## FeMoO4 (C2/m, nanostructure)
Measured results
unit cell: a = 10.29 Å, b = 9.37 Å, c = 7.1 Å

## CaAg0.52Zn0.48 (Pnma)
Measured results
unit cell: a = 23.45 Å, b = 4.54 Å, c = 6.1 Å

## CeFe11Ti (I4/mmm)
Measured results
unit cell: a = 8.54 Å, c = 4.78 Å

## NHS3 (Pbca)
Measured results
unit cell: a = 8.17 Å, b = 12.81 Å, c = 14.04 Å, 18.4 Å³ per atom

## Li2P7H27N9 (P-1, 123 K)
Measured results
unit cell: 11.4 Å³ per atom

## BaMnO3 (R-3m)
Measured results
unit cell: a = 5.66 Å, c = 20.95 Å, 12.9 Å³ per atom

## Dy2Ni0.87Si2.95 (P6/mmm, 295 K)
Measured results
unit cell: a = 3.96 Å, c = 4.03 Å

## BaTb2Mn2O7 (C2/m)
Measured results
unit cell: a = 5.49 Å, b = 20.15 Å, c = 5.49 Å

## La2CoIr0.15Ti0.85O6 (P21/c, 295 K)
Measured results
unit cell: a = 5.56 Å, b = 5.59 Å

## HoOs4P12 (Im-3, powder)
Measured results
unit cell: a = 8.06 Å

## Hf5Sn3 (P63/mcm, powder)
Measured results
unit cell: a = 8.37 Å, c = 5.71 Å

## Sr3MgIrO6 (R-3c, powder)
Measured results
unit cell: a = 9.67 Å, c = 11.1 Å